Table 2. Band gap of some solids
Material	$E_g$ (eV)
GaSe0.7Te0.3	1.79
Mo₆Te₆I₂	0
Ag₂Te	0.06
Te	0.33